Cu0.8Ni0.2 has a gap of 0 eV. It is a metal.

K₂Cu₂GeS₄ is a semiconductor. Its gap is around 2.3 eV.

It takes 1.34 eV to lift an electron across the gap of LiCu₃TiTe₄.

CuZr₂ has a gap of 0 eV. It is a metal.

Consider CuBr, which has a gap of about 2.99 eV.

Going from C₁₆H₂₄Br₂Cl₂CuN₂ to CsCuPSe₃, the gap rises from 2.09 eV to 2.44 eV.

CuBiSeCl₂ has a 1.33 eV gap.

Cu0.68Ag0.3InTe2 is a semiconductor whose gap is approximately 0.9 eV.

Another example is Cu₃Cd₂In₃S₈, with a gap of 1.43 eV.